Laboratory data

| formula | unit cell, measured |
|---|---|
| Tl3V5O14 (P31m, 296 K) | a = 8.74 Å, c = 5.085 Å, 15.29 Å³ per atom |
| Kr (P63/mmc, film, 26 K) | a = 4 Å |
| Na2Fe3P3O12 (P21/c, 293 K) | 11.57 Å³ per atom |
| LaClO (P4/nmm, powder) | a = 4.107 Å, c = 6.865 Å |
| NbS2 (P-6m2, film, 1 layer, 30 K) | a = 3.29 Å |
| Zr3V2Ga4 (Pnma) | a = 16.83 Å, b = 5.474 Å, c = 13.77 Å, 17.62 Å³ per atom |
| La4Co4Sb (Pbam, orthorhombic La4Co4X type, 295.32 K) | a = 22.003 Å, b = 8.278 Å, c = 4.713 Å |
| La2MgNi2 (P4/mbm) | a = 7.645 Å |
| CaFeClO2 (C2/m) | 16.21 Å³ per atom |
| H10C4NClO2 (P21/c, 150 K) | 9.54 Å³ per atom |
| Hf0.5MoNbTaW (Im-3m) | a = 3.23 Å |
| Sr2BN2Cl (Pnma) | a = 12.428 Å, b = 4.168 Å, c = 9.208 Å, 19.87 Å³ per atom |
| Ga4HCl6 (Pmn21, 150 K) | a = 14.193 Å, b = 9.274 Å, c = 8.084 Å, 24.18 Å³ per atom |
| BaC6 (P63/mmc, polycrystal) | a = 4.291 Å |
| Cu60Pd40 (Pm-3m, partly ordered CsCl type) | a = 2.962 Å |
| H2C3N (P21/c, 180 K) | 11.39 Å³ per atom |
| NaTaCl6 (P21/c) | 26.33 Å³ per atom |
| N2H8PO3F (P21/c, 238 K) | 8.93 Å³ per atom |
| C3H5AuClN (P21/m, 203 K) | a = 4.463 Å, b = 6.301 Å, c = 10.063 Å |
| AgSbH12C5S2F6 (C2/c, 200 K) | 11.78 Å³ per atom |
| Lu2Zn17 (R-3m) | a = 8.922 Å, c = 13.102 Å, 15.85 Å³ per atom |
| K3Ta2S11 (P21/c) | 24.92 Å³ per atom |
| SiO2 (C2/m, 30 K) | 19.57 Å³ per atom |
| Cs2ZnN12 (Pca21) | a = 21.98 Å, b = 6.79 Å, c = 7.45 Å, 18.53 Å³ per atom |